Values from experiment

BiH10C4Br4NO (P-1, 210 K) by measurement -> unit cell 14.4 Å³ per atom